Values from experiment

| formula | value [erg/cm2], lab-measured |
|---|---|
| Zn (P63/mmc, (0001) face): Cleavage surface energy of the Zn (0001) basal face of a bulk crystal (the thick-film limit), from tensile fracture and the Griffith relation: energy per unit area of new surface, positive meaning that making the surface costs energy | 575 |